Ba8Al2IrO14 is a semiconductor whose energy gap is around 0.7 eV.

NdCuO2 possesses an energy gap of 3.14 eV.

The conduction band of Ti4O7 lies 0.25 eV above its valence band.

Consider PbO (tetragonal), which has an energy gap of approximately 1.9 eV.

It takes about 3.7 eV to lift an electron across the energy gap of KNb3O8.

Another example is CuAl0.5Ga0.5O2, with an energy gap of 2.84 eV.